K3AgSn3Se8
Band gap: 1.8 eV

silver aluminum ditelluride (AgAlTe2)
Band gap: 2.27 eV

CdAg2(PS3)2
Band gap: 2.49 eV

Ag2BaSnS4
Band gap: 1.88 eV